The gap in CaCuO2 amounts to 1.5 eV.

Ca5C60 is metallic, so its gap is 0 eV.

The gap of Ba2Ca(BO2)6 is around 6.97 eV.

Calcium titanium trioxide has a 3.5 eV gap.

The gap of CaNi2 is 0 eV, as it is metallic.

Another example is rubidium calcium fluoride, with a gap of 10.9 eV.